TiRh is metallic, so its band gap is 0 eV. The band gap of rhodium(III) iodide (RhI₃) is 1.2 eV.